Laboratory data

- NaCN (Pmmn, powder): Approximate fall of the antiferroelectric ordering temperature (Immm to Pmmn) of NaCN for each 1% of Na replaced by K, from 0 to 8% K; positive means a decrease: value (measured) 2.5 K per % K